Measured properties

HgCl (I4/mmm) | measured | elastic constant C66 12.3 GPa
Sb (R-3m) | measured | elastic constant C66 34.2 GPa
ZnF2 (P42/mnm) | measured | elastic constant C66 80.7 GPa
GaPO4 (P3121) | measured | elastic constant C66 22.5 GPa
U (Cmcm, 300 K) | measured | elastic constant C66 74 GPa
SnSe (Pnma) | measured | elastic constant C66 20.5 GPa
DyVO4 (I41/amd) | measured | elastic constant C66 15 GPa
ZrB2 (P6/mmm, 300 K) | measured | elastic constant C66 255.4 GPa
ZnO (P63mc) | measured | elastic constant C66 40 GPa
CsCSN (Pnma) | measured | elastic constant C66 3.04 GPa
SiO2 (P43212) | measured | elastic constant C66 25.7 GPa
Bi2Fe4O9 (Pbam, 295 K) | measured | elastic constant C66 63.8 GPa